Reported measurements

Experiments find that CsI (Pm-3m, 298.15 K) has a standard entropy of 123.1 J/(mol K).

Experiments find that Na2UO4 (Pbam, 298.15 K) has a standard entropy of 166 J/(mol K).